Band gap
- K2Na2Sn3S8: 2.38 eV
- Cu2ZnSn0.3Ge0.7S4: 1.98 eV
- ZnS0.7O0.3: 3.1 eV
- Zn0.1Cd0.9Te0.1S0.9: 2.16 eV
- Tl2SiS3: 2.6 eV
- Y3GaS6: 2.88 eV